The accepted value for the forbidden gap of Ti0.9532V0.0468O2 is 3.12 eV.

For lithium triniobate (LiNb₃O₈), the forbidden gap is about 3.71 eV.

Cu₂PbO₂ ($E_g$ = 1.7 eV) is a semiconductor.

Zinc orthogermanate (Zn₂GeO₄)'s forbidden gap is around 4.68 eV.

What is the forbidden gap of Cu₆Si₆O₂₄H₁₂? It is 3.8 eV.

Zirconium titanate has a forbidden gap of about 3.65 eV.